Band gap
- Ag₂PbSiS₄: 1.87 eV
- AgAsSe₂: 0.9 eV
- Ag₇PbP₃S₁₂: 2.09 eV
- NaAg₂: 0 eV